The band gap is 0.9 eV for RuSe₂, 2.17 eV for CsGaSe₃, 2.52 eV for Zn0.25Mn0.75Ga2Se4, 1.2 eV for WSe₂, 1.88 eV for Cu₂BaGeSe₄, 1.09 eV for CuInS0.8Se1.2, 0.27 eV for Bi₂Se₃, 0 eV for AgMo₆Se₈, 1.23 eV for AgInSe₂ and 0.24 eV for Pb0.97Sn0.03Se.